For CuTeI, the energy gap is about 1.4 eV. It takes 1.41 eV to lift an electron across the energy gap of CsCu5S3. For CuAlBr2Cl2, the energy gap is approximately 4.39 eV. Cu2.09Zn1.06Ge0.95Se4 is a semiconductor whose energy gap is approximately 1.31 eV.